It takes about 6.1 eV to lift an electron across the band gap of SrY2O4. The accepted value for the band gap of SrAl12O19 is around 7.6 eV.